CuPbAsS3
Band gap: 1.33 eV

CuIn5S8
Band gap: 1.3 eV